The bandgap is 2.47 eV for CsPbBr2.1Cl0.9 and 2.22 eV for Hg3Se2Br2.